Table 3. Band gap of some solids
Material	Eg (eV)
CsPb2Cl1.77Br3.23	3.91
Cs3Bi1.34Sb0.66Br9	2.49